| Compound | Bandgap (eV) |
|---|---|
| LiGaGe2Se6 | 2.64 |
| LiZnAs | 1.51 |
| Li0.062Ni0.938O | 3.89 |
| Cu3LiSn2O6 | 2.2 |
| LiTa3(Bi2O7)2 | 3.5 |
| Li4P2S6 | 3.74 |